Mn₅SiB₂ is a metallic conductor, and has no band gap.

YRh₄B₄ has no band gap: it is a metal.

Pd₃B has no band gap: it is a metal.

For LaPd₂B₂C, the band gap is zero.